Gap
- SnSe0.67S0.3I0.03: 0.97 eV
- CsSnIBr₂: 1.65 eV